CuNi(CN)4 (E_g = 2.7 eV) is a semiconductor.

Cu(OH)Cl (E_g = 2.4 eV) is a semiconductor.

What is the band gap of ScCuCa0.03O2? It is around 3.9 eV.

CeCuAl3 is a metallic conductor, and has no band gap.